Band gap
- GST225: 0.5 eV
- AgTe: 0.73 eV
- Cd0.908Zn0.092Te: 1.56 eV
- copper indium ditelluride: 0.95 eV
- manganese orthotellurate (Mn3TeO6): 2.6 eV
- KAl0.33Te1.67O6: 2.05 eV
- Cd0.9716Zn0.0284Te: 1.53 eV
- samarium(II) telluride: 0.63 eV
- ZrGeTe4: 0.5 eV
- Nb3Te4: 0 eV